{"formula": "Mn2Sb (P4/nmm, polycrystal): Curie temperature (ferrimagnetic to paramagnetic) of Mn2Sb with 8% of the Sb replaced by Sn", "source": "measured", "value [K]": 531}
{"formula": "Sr(GePd)2 (I4/mmm): Bulk superconducting transition temperature with 10% of the Pd replaced by Pt (SrPd1.8Pt0.2Ge2), raised from 3.2 K in undoped SrPd2Ge2", "source": "measured", "value [K]": 3.6}
{"formula": "CsI (Pm-3m): Approximate melting temperature of CsI at about 0.32 Mbar (32 GPa), reached by shock compression (the absolute temperature, not the rise from ambient pressure), as later quoted from the 1985 shock pyrometry data of Radousky et al", "source": "measured", "value [K]": 3700}
{"formula": "TaSe2 (P63/mmc): Charge-density-wave ordering temperature of 2H-TaSe2 with 10% of the Ta (nominal) replaced by Pt, approximate, from a hump in the resistivity (one rough value is given for both 5% and 10% Pt; the order is absent at 20% Pt)", "source": "measured", "value [K]": 100}